formula, source, value [1e-3 (dimensionless)]
"Xe (P63/mmc, 55 K): Relative (fractional) free-energy difference between hcp and fcc Xe at 55 K with no applied pressure, positive when hcp lies above fcc, derived by a simple model from the measured stacking-fault energy of fcc Xe (uncertainty 2e-3)", measured, 4